Li₂PdO₃ has a 2.29 eV bandgap.

TaPdTe₅ has no bandgap: it is a metal.

For Te₂Pd, the bandgap is zero.

The bandgap of CePd₅Al₂ is 0 eV, as it is metallic.

Pd₅B₂ is a metal ($E_g$ = 0 eV).

Consider palladium(II) selenide (PdSe), which has a bandgap of 0.2 eV.

For LaPd₂Sb₂, the bandgap is zero.

What is the bandgap of YPd₃? It has none, as it is a metal.

Ag₅Pb₂O₆ is a metallic conductor, and has no bandgap.

UPb₃ is metallic, so its bandgap is 0 eV.